Values from experiment

BiI3 (R-3) by measurement -> melting point 681.8 K
Eu2B2O5 (P21/c) by measurement -> melting point 1273 K
AuSn (P63/mmc) by measurement -> melting point 692.4 K
TeF4 (P212121) by measurement -> melting point 402.1 K
C5H8O3S2 (P21/c) by measurement -> melting point 330 K
PuAs (Fm-3m) by measurement -> melting point 2693 K
GdCd (Pm-3m) by measurement -> melting point 1443 K
Sr2ZnGe2S6O (P-421m, powder) by measurement -> melting point 1303 K
ErCl3 (C2/m) by measurement -> melting point 1049 K
CeAl2 (Fd-3m, polycrystal) by measurement -> melting point 1728 K
NdSe (Fm-3m, polycrystal) by measurement -> melting point 2350 K
Hf4TaC5 (Fm-3m) by measurement -> melting point 4120 K
TiO2 (P42/mnm) by measurement -> melting point 2185 K
Cl2O7 (C2/c) by measurement -> melting point 182 K
HfO2 (Fm-3m) by measurement -> melting point 3073 K
VF5 (Pnma) by measurement -> melting point 293 K